BiMnO3 has a band gap of approximately 0.9 eV. The band gap of Ag2Mo2O7 is 2.63 eV. For Ni3TeO6, $E_g$ = 2.6 eV. What is the band gap of Sr2GaO3CuSe? It is about 1.86 eV.